## CsNdP4O12 (P21/c)
Lab-measured results
unit cell: 14.13 Å³ per atom

## C5H6O4NSBr (P21/c, 185 K)
Lab-measured results
unit cell: 11.81 Å³ per atom

## CrSBr (Pmmn, 15 K)
Lab-measured results
unit cell: a = 3.513 Å, b = 4.746 Å, c = 7.917 Å

## Nb1.014Cr1.986 (Fd-3m)
Lab-measured results
unit cell: a = 6.996 Å

## C6H11O2Br (P21/c, 200 K)
Lab-measured results
unit cell: 9.80 Å³ per atom

## Co2Ti0.6Nb0.4Al (Fm-3m)
Lab-measured results
unit cell: a = 5.869 Å

## RbIO2F2 (Pca21)
Lab-measured results
unit cell: b = 6.151 Å

## Mg2Cu3SbO6 (R-3c)
Lab-measured results
unit cell: a = 5.344 Å, c = 34.327 Å

## H4CN2O (P-421m, 148 K)
Lab-measured results
unit cell: a = 5.589 Å, c = 4.695 Å, 9.17 Å³ per atom

## CoH10C6O5 (Cmce, 125 K)
Lab-measured results
unit cell: a = 22.682 Å, b = 7.03 Å, c = 10.427 Å, 9.45 Å³ per atom

## LiMn2O4 (Fd-3m)
Lab-measured results
unit cell: a = 8.238 Å, 9.98 Å³ per atom

## Cs2U2Se3O16 (P-421m, 150 K)
Lab-measured results
unit cell: a = 9.856 Å, c = 8.159 Å, 17.23 Å³ per atom

## Er0.15Y1.85O3 (C2/m, nanostructure)
Lab-measured results
unit cell: a = 13.899 Å, b = 3.497 Å, c = 8.615 Å

## Er2SbO2 (I4/mmm, 293 K)
Lab-measured results
unit cell: c = 13.007 Å

## H8C3S2O4 (P21/c, 173 K)
Lab-measured results
unit cell: 10.33 Å³ per atom

## Ba2B5HO10 (P21/c, 293 K)
Lab-measured results
unit cell: 11.64 Å³ per atom

## Bi2Se3 (R-3m, rhombohedral tetradymite, hexagonal setting)
Lab-measured results
unit cell: c = 28.7 Å

## W2C (Pbcn)
Lab-measured results
unit cell: a = 4.719 Å, b = 6.017 Å, c = 5.181 Å

## BaI2 (Pnma)
Lab-measured results
unit cell: a = 8.922 Å, b = 5.304 Å, c = 10.695 Å, 42.18 Å³ per atom

## C2H5O2N (P1, 290 K)
Lab-measured results
unit cell: 7.79 Å³ per atom

## RhSeCl (P63mc)
Lab-measured results
unit cell: a = 3.488 Å, c = 11.579 Å

## LaNb2CoClO7 (P4/mmm, powder, 295 K)
Lab-measured results
unit cell: a = 3.908 Å, c = 11.63 Å

## MgCuAs (P4/nmm)
Lab-measured results
unit cell: a = 3.961 Å, c = 6.238 Å, 16.31 Å³ per atom

## MnH4CSeN (Pbca, 293 K)
Lab-measured results
unit cell: a = 6.614 Å, b = 17.72 Å, c = 6.711 Å, 12.29 Å³ per atom